Values from experiment

| compound | Curie temperature [K], measured |
|---|---|
| MnSi (P213, roughly, where helical order sets in, by heat capacity and resistivity, on a single crystal) | 29 |